{"formula": "BaCu2As2 (I4/mmm, ordered ThCr2Si2/CaBe2Ge2 intergrowth, ABABA stacking, 300 K)", "source": "experimental", "unit cell": "a = 4.425 Å, c = 51.05 Å"}
{"formula": "C16H12Br2CuN8 (P-1, 293 K)", "source": "experimental", "unit cell": "11.72 Å³ per atom"}
{"formula": "K0.4Na0.4Bi0.2Nb0.8Zn0.1Ti0.1O3 (Pm-3m, cubic perovskite, 300 K)", "source": "experimental", "unit cell": "a = 3.991 Å"}
{"formula": "C13H14Zr (P21/c, 173 K)", "source": "experimental", "unit cell": "9.69 Å³ per atom"}
{"formula": "C12H12Fe2N6O4S2 (P-1)", "source": "experimental", "unit cell": "a = 6.386 Å, b = 7.09 Å, c = 10.604 Å"}
{"formula": "NdP (Fm-3m)", "source": "experimental", "unit cell": "a = 5.838 Å, 24.87 Å³ per atom"}
{"formula": "Mn3Al2Si3O12 (Ia-3d, 293 K)", "source": "experimental", "unit cell": "a = 11.63 Å, 9.83 Å³ per atom"}
{"formula": "Ba5Cr5O14 (P-3m1, 5-layer polytype, powder, 295 K)", "source": "experimental", "unit cell": "a = 5.731 Å, c = 11.918 Å"}